The band gap of MoRuP is 0 eV, as it is metallic.

For boron thiophosphate (BPS4), the band gap is around 3.3 eV.

SnP2S6 has a wider band gap (2.3 eV) than CeRu4P12 (0.08 eV).

The band gap of osmium diphosphide is 1.2 eV.

What is the band gap of SrNi2P2? It has none, as it is a metal.

What is the band gap of diiron phosphide (Fe2P)? It has none, as it is a metal.

Rb4Pb(PSe4)2 is known to have a band gap of 2.22 eV.

The conduction band of GaAs0.6P0.4 lies approximately 1.91 eV above its valence band.

Cd2P3Cl possesses a band gap of about 1.87 eV.